Table 9. Bandgap of some solids
Material	Eg (eV)
KGaSnS4	2.1
CsEuAsS3	2.0
CuInS1.2Se0.8	1.16
NaMo6S8	0
MnPS3	3.0
Tl2S	1.2
CeErS3	1.3
Yb2S3	2.38
Ho2S3	2.58
GaS	2.5